compound & method & static permittivity \\
\hline
KNbO3 (Amm2, along a) & experiment & 780 \\
BN (F-43m, 300 K) & experiment & 7.1 \\
CaWO4 (I41/a, along c, 297.5 K) & experiment & 9.5 \\
Mg0.94Mn0.06Ta2O6 (P42/mnm) & experiment & 28 \\
LiTaO3 (R3c, in the basal plane, 296 K) & experiment & 52.8 \\
NaCl (Fm-3m) & experiment & 5.9 \\
Sr4Ti3O10 (I4/mmm, ceramic, Ruddlesden-Popper n=3, 300 K) & experiment & 76.1 \\
CaCuP2O7 (P21/c, ceramic, monoclinic) & experiment & 9.8 \\
Ba2NdNbO6 (C2/m) & experiment & 44 \\
Mg2TiO4 (Fd-3m) & experiment & 14 \\
MnO (Fm-3m, rocksalt, paramagnetic, 300 K) & experiment & 20.75 \\
Ba2InNbMo0.02O6.06 (Fm-3m) & experiment & 39 \\
Bi2SiO5 (Cc, nanostructure, monoclinic Aurivillius-type layered, along a, 300 K) & experiment & 36 \\
BaZrO3 (Pm-3m, ceramic, cubic perovskite, 10 K) & experiment & 40 \\
MnO (Fm-3m, antiferromagnetic, rhombohedrally distorted rocksalt, 5 K) & experiment & 20.6 \\
HoScO3 (Pnma, film, along b) & experiment & 32 \\
Sr2CoSi2O7 (P-421m, polycrystal) & experiment & 8.9 \\
Ba2Cu0.2Mg0.8Ge2O7 (P-421m) & experiment & 7.92 \\
CaLaGaO4 (I4/mmm) & experiment & 19.5 \\
SrTaO2N (I4/mcm) & experiment & 80 \\
Sr5Ta3.5Nb0.5O15 (P-3m1) & experiment & 33.3 \\
Ba2CoGe2O7 (P-421m, along c) & experiment & 8 \\
KN3 (I4/mcm, along c) & experiment & 5.6 \\
PbCO3 (Pnma, powder, 288 K) & experiment & 18.6 \\